Band gap
- barium metaniobate (BaNb2O6): 3.77 eV
- Ba2B5O9Cl: 6.56 eV
- BaZr0.92Fe0.08O3: 3.2 eV
- BaFe2(PO4)2: 1.5 eV
- Ba3FeS4Cl: 1.65 eV
- barium digermanide: 1.0 eV
- BaSn5: 0 eV
- barium indium oxide (Ba2In2O5): 2.94 eV
- BaCo2As2: 0 eV
- Ba1.764H2.529I: 3.1 eV